## CrCoNi (Fm-3m, face-centred cubic solid solution): stacking fault energy of fcc CrCoNi, quoted from earlier experiment
Experimental results
value: 13.3 mJ/m^2

## GaP (F-43m, film): Energy cost per area of an extrinsic stacking fault in zinc-blende GaP, which puts two non-adjacent (111) bilayers in wurtzite-type stacking (positive: zinc blende is lower in energy; +/- 3). A planar-fault energy, not a bulk transition enthalpy
Experimental results
value: 40.5 mJ/m^2